Table 9. Band gap of some solids
Material	Eg (eV)
GaInO₃	3.3
In2FeS3.6Se0.4	1.33